- SrAl4 (I4/mmm): Wave vector eta of the incommensurate charge-density-wave modulation q = (0, 0, eta) with 20% of the Sr in SrAl4 replaced by Ba, raised from 0.097 in pure SrAl4: value (experimental) 0.18 reciprocal lattice units (2 pi/c)